Thulium is a metal (Eg = 0 eV).

For Tm(FeGe)₂, the bandgap is zero.

The bandgap of dithulium trisulfide is approximately 2.43 eV.

Thulium orthochromite has a wider bandgap (3.29 eV) than LaTmS₃ (1.6 eV).

ScTlS₂ is a semiconductor whose bandgap is 1.51 eV.